Values from experiment

formula, source, unit cell
"Ti0.95Ga0.05 (P63/mmc, hcp alpha Ti solid solution)", measured, "a = 2.94 Å, c = 4.69 Å"
MgInCu4 (F-43m), measured, a = 7.06 Å
"As2Os (Pnnm, 298 K)", measured, "a = 5.41 Å, b = 6.17 Å, c = 2.99 Å, 16.7 Å³ per atom"
"Cs2CrH12S2O14 (P21/c, 293 K)", measured, 12.0 Å³ per atom
"PbC2I3N4O2 (P-1, 200 K)", measured, 27.0 Å³ per atom
"Dy2O2CN2 (P-3m1, powder)", measured, a = 3.73 Å
"C8H10N2O3 (Cc, 223 K)", measured, "a = 14.15 Å, b = 9.29 Å, c = 8.11 Å"
"Lu2O2Se (P-3m1, 100 K)", measured, a = 3.74 Å